| Material | Band gap (eV) |
|---|---|
| CaFe₂O₄ | 1.9 |
| ScCuCa0.01O2 | 3.91 |
| Ca0.95Mn0.05MoO4 | 3.76 |
| CaCe₂S₄ | 2.15 |